Some typical values of the energy gap are 1.57 eV for Li0.2Na0.8AsSe2, 1.42 eV for Pb2GeSe4, 0 eV for Cs2Mo12Se14, 0.48 eV for AgPbBiSe3, 2.53 eV for Na4MgGe2Se6 and 0.33 eV for PbS0.5Se0.5.